Ta (Im-3m, powder, 85 K): Change in volume per Ta atom on going from bcc to A15-type (Pm-3n) tantalum, V(A15) minus V(bcc), both at 85 K and ambient pressure; positive means A15 is larger (uncertainty 0.1) by measurement -> value 0.4 A^3/atom
Ta (Im-3m, 300 K): Volume per atom of bcc Ta compressed to 100.9 GPa in helium at 300 K (1986 ruby scale), down from 18.033 A^3 at ambient pressure by measurement -> value 13.145 A^3/atom
Sb (Im-3m, 295 K): Volume per atom of body-centred cubic antimony (Sb-III) compressed to 30 GPa at room temperature, from the experimental equation of state by measurement -> value 20.31 A^3/atom
Bi (R-3m, polycrystal): Volume per atom of bcc Bi (Bi-V), extrapolated to zero pressure by a Vinet fit to room-temperature data from 10 to 259 GPa; smaller than the 35.46 A^3 of R-3m Bi at ambient pressure by measurement -> value 31.67 A^3/atom